The conduction band of titanium(IV) selenide (TiSe2) lies around 0.08 eV above its valence band.

Cs3AuP2Se8 possesses an energy gap of 2.24 eV.

For LiGaGe2Se6, $E_g$ = 2.64 eV.

Zirconium triselenide has an energy gap of 1.1 eV.